Values from experiment

In the laboratory, K2In3CuSe6 (C2/c, 293 K) shows a unit cell of 28.9 Å³ per atom.